Values from experiment

## C6H6O3N4 (P21/c, 298 K)
Measured results
unit cell: 10.33 Å³ per atom

## HfCu4.22Ag0.78 (F-43m)
Measured results
unit cell: a = 6.913 Å

## Fe0.25Co0.75Ga3 (P42/mnm)
Measured results
unit cell: a = 6.247 Å, c = 6.46 Å

## PbAu2 (Fd-3m)
Measured results
unit cell: a = 7.927 Å, 20.75 Å³ per atom